What is the band gap of LaMg? It has none, as it is a metal.

Another example is Sr3MgSi2O8, with a band gap of approximately 5.96 eV.

With a band gap of 3.7 eV, MgTiO3 is a wide-gap material.

For Al2Mg3, the band gap is zero.